| Material | Eg (eV) |
|---|---|
| terbium(IV) oxide (TbO₂) | 2.0 |
| lead chromate (PbCrO₄) | 2.3 |
| Tb₄Ti(SeO)₄ | 0.33 |
| EuC₄O₄ | 2.64 |
| Cs₂LiVO₄ | 3.7 |
| CsTi0.5W1.5O6 | 3.5 |